The energy gap is 1.4 eV for Ba2BiInSe5, 0 eV for RuBi3, 0 eV for Bi2Pb and 0.99 eV for Bi2OS2.